Table 4. Energy gap of some solids
Material	$E_g$ (eV)
Cs3Bi1.2Sb0.8Br9	2.47
Bi2BrIO2	1.86
lanthanum tribromide	5.3
CsPbBr2Cl	2.57
CsPbBr0.6Cl2.4	2.79
cesium bromide (CsBr)	7.3
Sb4Br2O5	3.4
cesium lithium yttrium bromide (Cs2LiYBr6)	5.7
copper(I) bromide (CuBr)	2.99
Cs2Au2Br6	1.6